| Compound | Band gap (eV) |
|---|---|
| Cu2Ga2.4ZnS5.6 | 2.3 |
| Li0.1Zn0.9Ge1.1Ga0.9N3 | 3.1 |
| Cu1.95Zn1.00Ge0.37Si0.64Se4 | 1.78 |
| Mn0.55Zn0.45GeN2 | 2.6 |